Band gap
- Bi1.5Sb0.5YO4Cl: 2.1 eV
- BaTi2O5: 3.4 eV